W₂Zr
Gap: 0 eV

Sr₂WO₅
Gap: 4.0 eV

MoWS₄
Gap: 1.4 eV

OsW
Gap: 0 eV

Li₂Co(WO₄)₂
Gap: 2.96 eV

Sr₂MgWO₆
Gap: 3.6 eV

Tc₃W₂
Gap: 0 eV

WSe₂
Gap: 1.2 eV

CuBi(WO₄)₂
Gap: 1.8 eV

Ba₂WO₅
Gap: 3.9 eV